Table 8. Band gap of some solids
Material	E_g (eV)
Ag2In2GeSe6	1.55
Ti2AlC	0
Al2O3 (sapphire)	9.0
ZrAl2	0
LaAl2Ge2	0
CuAlCl4	4.39